The accepted value for the bandgap of BaCdGeS4 is approximately 2.58 eV. CdGa2S2Se2 is a semiconductor whose bandgap is 2.67 eV. CdO is a semiconductor. Its bandgap is 0.84 eV. The valence and conduction bands of Cd4HgTe5 are separated by around 1.05 eV.